The gap of PtCo is 0 eV, as it is metallic. CoSn has a gap of 0 eV. It is a metal. For cobalt tantalate, E_g = 3.22 eV. E_g(cobalt triphosphide (CoP3)) = 0.43 eV.